MnAs is a metal, with no energy gap. How wide is the energy gap in Mn3TeO6? It's 2.6 eV. LaMg is metallic, so its energy gap is 0 eV. Take the energy gap of CsMgCl3 to be approximately 8.5 eV.